BiOBr0.875I0.125 is a semiconductor whose gap is around 2.0 eV. Take the gap of TlBiP2S6 to be 1.81 eV. It takes approximately 2.0 eV to lift an electron across the gap of dibismuth tetroxide. Bismuth titanium niobate (Bi3TiNbO9) is a wide-gap material with a gap of around 3.1 eV.